It takes approximately 1.3 eV to lift an electron across the energy gap of LiCdP.

LiInO₂ is a wide-gap material with an energy gap of 4.0 eV.

Li₂MnSnSe₄ is characterized by an energy gap of 2.03 eV.

Li₂ZnSnSe₄ and LiVO₃ have energy gaps of 2.0 and 3.1 eV, respectively.

Another example is LiNb0.55Ta0.45O3, with an energy gap of 3.97 eV.